Measured properties

Y (P63/mmc, surface) | experimental | work function 3.1 eV
Li (Im-3m) | experimental | work function 2.93 eV
BiTeBr (P3m1, surface, (001) face, 300 K) | experimental | work function 4.7 eV
AlInP2 (F-43m, (001) face) | experimental | work function 4.18 eV
In (I4/mmm, film, 300 K) | experimental | work function 4.02 eV
HfC (Fm-3m) | experimental | work function 4.63 eV
Mg (P63/mmc) | experimental | work function 3.66 eV
Cr (Im-3m, surface, (110) face) | experimental | work function 5 eV
Pd (Fm-3m, (111) face) | experimental | work function 5.55 eV
SrNb0.01Ti0.99O3 (Pm-3m, (100) face) | experimental | work function 4.6 eV
NbC (Fm-3m) | experimental | work function 4.1 eV
Sb (R-3m, film) | experimental | work function 4.6 eV
LaB6 (Pm-3m, (346) face, 300 K) | experimental | work function 2.9 eV
Al (Fm-3m, surface, (100) face, fcc) | experimental | work function 4.41 eV
Pt (Fm-3m, (111) face) | experimental | work function 6.1 eV
Pt (Fm-3m, (110) face) | experimental | work function 5.4 eV
Na (Im-3m, film, 13.7 nm, 293 K) | experimental | work function 2.36 eV
IrTe2 (P-3m1, (001) face, 298 K) | experimental | work function 5.3 eV
C (P63/mmc, monolayer, graphene, 300 K) | experimental | work function 4.31 eV
Ni (Fm-3m, (111) face) | experimental | work function 5.42 eV
C (P63/mmc, film, 7 layers) | experimental | work function 4.8 eV
Cu (Fm-3m, (100) face) | experimental | work function 4.59 eV
Te (P3121) | experimental | work function 4.95 eV
WTe2 (Pmn21, (001) face) | experimental | work function 4.9 eV